Experimental results

Ni (Fm-3m, film, 295 K) by measurement -> work function 5.15 eV
C (P63/mmc, monolayer, graphene) by measurement -> work function 4.34 eV
W (Im-3m, surface, (110) face, bcc) by measurement -> work function 5.22 eV
GeSe (Pnma, surface, (100) face, orthorhombic layered) by measurement -> work function 4.81 eV
Sn (I41/amd) by measurement -> work function 4.42 eV
Sn(SbTe2)2 (R-3m, (0001) face, 90 K) by measurement -> work function 5 eV
Na (Im-3m) by measurement -> work function 2.75 eV
FePS3 (C2/m, (001) face, layered van der Waals crystal) by measurement -> work function 4.9 eV
Zr (P63/mmc) by measurement -> work function 3.95 eV
Pt (Fm-3m, film) by measurement -> work function 5.56 eV
SrTi0.986Nb0.014O3 (Pm-3m, surface, (001) face, perovskite, 300 K) by measurement -> work function 4.5 eV
FeSe (P4/nmm, on the (001) face, by laser photoemission, on a cleaved crystal) by measurement -> work function 5.05 eV